Reported measurements

Cr (Im-3m, 298.15 K) | experimental | standard entropy 23.8 J/(mol K)
Al2SiO5 (Pnnm, 298.15 K) | experimental | standard entropy 91.36 J/(mol K)
C (Fd-3m, 298.15 K) | experimental | standard entropy 2.4 J/(mol K)
BiSI (Pnma, 298 K) | experimental | standard entropy 151.1 J/(mol K)
BN (P63/mmc, 298.15 K) | experimental | standard entropy 15 J/(mol K)
In2S3 (I41/amd, 298.15 K) | experimental | standard entropy 163.6 J/(mol K)
ZrH2 (I4/mmm, 298.15 K) | experimental | standard entropy 35.01 J/(mol K)
NaReO4 (I41/a, 298.15 K) | experimental | standard entropy 151.5 J/(mol K)
W (Im-3m, 298.15 K) | experimental | standard entropy 32.6 J/(mol K)
Er2Ti2O7 (Fd-3m, 298.15 K) | experimental | standard entropy 272 J/(mol K)
LuCl3 (C2/m, 298.15 K) | experimental | standard entropy 153 J/(mol K)
SbSeI (Pnma, 298 K) | experimental | standard entropy 155.2 J/(mol K)
GeO2 (P42/mnm, 298.15 K) | experimental | standard entropy 39.69 J/(mol K)
Pd (Fm-3m, 298.15 K) | experimental | standard entropy 37.6 J/(mol K)
MnF2 (P42/mnm, 298.15 K) | experimental | standard entropy 92.22 J/(mol K)
C9H6CrO3 (P21/m, 298.15 K) | experimental | standard entropy 267.3 J/(mol K)
LiFeO2 (Fm-3m, 298 K) | experimental | standard entropy 75.36 J/(mol K)
Cd (P63/mmc, 298.15 K) | experimental | standard entropy 51.8 J/(mol K)
CaCO3 (R-3c, 298.15 K) | experimental | standard entropy 91.7 J/(mol K)
InSb (F-43m, 298.15 K) | experimental | standard entropy 86.2 J/(mol K)
C4H10N2O4 (P212121, 298.15 K) | experimental | standard entropy 209.6 J/(mol K)
PbO (P4/nmm, 298 K) | experimental | standard entropy 65.3 J/(mol K)
CoAs2.92 (Im-3, 298.15 K) | experimental | standard entropy 106.4 J/(mol K)
FeGe (P213, cubic B20, 298 K) | experimental | standard entropy 65.7 J/(mol K)
BaHfS3 (Pnma, powder, 298.15 K) | experimental | standard entropy 182.8 J/(mol K)
Bi7Te3 (R-3m, powder, 298 K) | experimental | standard entropy 594.2 J/(mol K)
BaMoO4 (I41/a, 298.15 K) | experimental | standard entropy 152.6 J/(mol K)
Na2Ti3O7 (P21/m, 298.15 K) | experimental | standard entropy 233.9 J/(mol K)
Mg3N2 (Ia-3, 298.15 K) | experimental | standard entropy 75.1 J/(mol K)
Re7B3 (P63mc, 298 K) | experimental | standard entropy 267 J/(mol K)
CuTe (Pmmn, give or take 1.1, at 298 K, from the electromotive force of cells) | experimental | standard entropy 85.6 J/(mol K)
BaCl2 (Pnma, 298.15 K) | experimental | standard entropy 123.7 J/(mol K)